| formula | linear thermal expansion coefficient [10⁻⁶/K], measured |
|---|---|
| KLu(WO4)2 (C2/c, powder, 298 to 773 K) | 9.7 |
| NiAl2O4 (Fd-3m, powder, 298 to 773 K) | 6.5 |